Laboratory data

BeTe (F-43m, film, zincblende) | experimental | band gap 2.8 eV
LiAsSe2 (Cc, powder) | experimental | band gap 1.11 eV
TlBr (Pm-3m) | experimental | band gap 2.68 eV
Zn0.97Cd0.03Se (F-43m, free-exciton photoluminescence at room temperature) | experimental | band gap 2.66 eV
CsZnAgS2 (Cmme, UV-vis diffuse reflectance) | experimental | band gap 2.12 eV
FeSi2 (Cmce, film, beta-FeSi2, optical absorbance, 300 K) | experimental | band gap 0.77 eV
Ba2InO3F (P4/nmm, powder, diffuse reflectance) | experimental | band gap 4.28 eV
SnS1.76Se0.24 (P-3m1, optical absorption, 300 K) | experimental | band gap 1.95 eV
AgYSiS4 (P21/c) | experimental | band gap 3.18 eV
KClO3 (P21/m, reflection and photoemission yield spectra (Vorobeva 1989)) | experimental | band gap 8.0 eV
AgGaO2 (R-3m, 3-layer polytype, powder, diffuse reflectance) | experimental | band gap 2.5 eV
Ga2O3 (C2/m, nanostructure, beta (monoclinic), UV-vis diffuse reflectance) | experimental | band gap 4.35 eV
RbLaS2 (R-3m, band edge in photoluminescence excitation) | experimental | band gap 3.84 eV
BaHgSnS4 (Ama2, powder) | experimental | band gap 2.77 eV
CdPSe3 (R-3) | experimental | band gap 2.29 eV
TaCu3S4 (P-43m, powder, optical measurement) | experimental | band gap 2.75 eV
Ba0.999Eu0.001ClI (Pnma, orthorhombic, luminescence excitation spectroscopy with hydrogen-like exciton model) | experimental | band gap 6.26 eV
SnO2 (P42/mnm, powder, rutile, UV-vis-NIR diffuse reflectance) | experimental | band gap 3.8 eV
ZnSe (F-43m, film, cubic zinc blende, UV-vis transmission) | experimental | band gap 2.71 eV
C10H8 (P21/c, upper end of the quoted range of measured gaps) | experimental | band gap 5.5 eV
KYS2 (R-3m, band edge in photoluminescence excitation) | experimental | band gap 4.01 eV
SiC (P63mc, 4H polytype) | experimental | band gap 3.26 eV
MgO (Fm-3m, film, 2.3 nm, (100) face, scanning tunnelling spectroscopy, 300 K) | experimental | band gap 7.1 eV
Cd0.9482Zn0.0518Te (F-43m, photoacoustic absorption edge, 300 K) | experimental | band gap 1.54 eV
Bi0.92Sb1.08Te3 (R-3m, infrared (FTIR) transmission spectroscopy) | experimental | band gap 0.21 eV
ScCuO2 (R-3m, film, optical absorption at room temperature) | experimental | band gap 4.24 eV
GaAs0.38Sb0.62 (F-43m, photoluminescence peak, 296 K) | experimental | band gap 0.74 eV
Be0.17Zn0.83O (P63mc, optical band gap) | experimental | band gap 3.8 eV
NaInO2 (R-3m, powder, rhombohedral delafossite, diffuse reflectance spectroscopy (Kubelka-Munk)) | experimental | band gap 3.9 eV
CuGa0.8In0.2S2 (I-42d, film, optical absorption) | experimental | band gap 2.2 eV
VCu3S4 (P-43m, nanostructure, diffuse reflectance) | experimental | band gap 1.2 eV
Cd(GaS2)2 (I-4, 300 K) | experimental | band gap 3.58 eV